Zn0.12Mn0.88Ga2Se4
Forbidden gap: 2.65 eV

Sr1.31Pb0.69GeSe4
Forbidden gap: 1.65 eV

HgIn₂Se₄
Forbidden gap: 1.45 eV

Ga0.997B0.003Se
Forbidden gap: 1.96 eV

InSbSe₃
Forbidden gap: 1.1 eV

AuSe
Forbidden gap: 0.6 eV